With a band gap of around 1.8 eV, Tl3AsS4 is a semiconductor. What is the band gap of AgPbSbS3? It is 1.5 eV. LaS3Y has a band gap of 2.0 eV. For Tl2SnS3, the band gap is 1.44 eV.